KHgAs
Bandgap: 0.14 eV

YbAs
Bandgap: 0 eV

UAsSe
Bandgap: 0 eV

In3As2P
Bandgap: 0.7 eV